Bandgap
- zinc oxide: 3.35 eV
- Cu1.85Zn0.66Cd0.44SnS4.1: 1.41 eV